What is the band gap of IrSi3As3? It is about 1.2 eV. BaPtSi3 is metallic, so its band gap is 0 eV.